{"formula": "BC20BrF14 (P-1, 173 K)", "source": "lab-measured", "unit cell": "13.07 Å³ per atom"}